Reported measurements

| composition | unit cell, measured |
|---|---|
| CaV2P2O9 (Pnma) | a = 14.19 Å, b = 6.42 Å, c = 7.32 Å, 11.9 Å³ per atom |